The conduction band of Cs4HgSe4HO0.5 lies about 1.7 eV above its valence band.

For Bi2Fe4O9, the gap is 2.1 eV.